The band-gap energy is 2.72 eV for CdSnSBr2, 7.6 eV for LiBr, 7.5 eV for NaBr, 2.1 eV for Hg3AsSe4Br, 2.36 eV for Cs2InAgBr6, 3.9 eV for Cs4PbBr6, 5.06 eV for Na2H3C3N3O4, 0 eV for ScC, 0 eV for YRu2B2C and 0 eV for LuCoC2.